VI₃ is a semiconductor whose band gap is 0.7 eV. (TaSe₄)₂I has a 0.26 eV band gap. SbSeI and RbAu(IO₃)₄ have band gaps of 1.7 and 2.5 eV, respectively.